The gap of HoNi0.92Sb is around 0.15 eV. The accepted value for the gap of ErNi0.96Sb is 0.1 eV. Ni₃TeO₆ possesses a gap of approximately 2.6 eV. The gap of TlNi₂Se₂ is 0 eV, as it is metallic. LaNi₂AsN is a metal, with no gap. HoNiSb is known to have a gap of 0.15 eV.